Band gap
- In2Cu0.9AgTe4: 0.89 eV
- Ba3Zn6(TeO6)(Si2O7)2: 4.4 eV